Energy gap
- La3TaO7: 4.6 eV
- CaTa4O11: 4.4 eV
- tantalum metal (Ta): 0 eV
- tantalum triselenide (TaSe3): 0 eV
- BTON: 1.8 eV
- LaTaO2N: 1.9 eV
- Ta3Ir: 0 eV
- SrTb2S4: 2.88 eV
- terbium orthotantalate: 4.0 eV
- PbTb2Te4: 0.49 eV